With a forbidden gap of approximately 1.36 eV, (NH4)2PtI6 is a semiconductor. Rb2PtI6 is known to have a forbidden gap of approximately 1.33 eV. YPt2B2C has a forbidden gap of 0 eV. It is a metal. What is the forbidden gap of PuPt2In7? It has none, as it is a metal.